Table 2. Gap of some solids
Material	$E_g$ (eV)
Li0.6Ag0.4GaS2	3.4
Sr₂GaNbO₆	3.8
copper gallium diselenide	1.68
cadmium gallate	3.5
CuGaSSe	2.08
CuAl0.5Ga0.5O2	2.84
(K₃I)SmB₁₂(GaS₄)₃	2.35
Cs₂Ga₂Se₅	2.08
Ga0.6In0.4As	0.9
SrGa₂Te₄	0.93